Band gap
- Cs2In2Cl6: 3.0 eV
- NaIn0.9Fe0.1O2: 2.8 eV
- In0.91Ga0.09As: 0.47 eV
- CeIn3: 0 eV
- Na3In2P3: 1.27 eV
- Ca2InN: 0 eV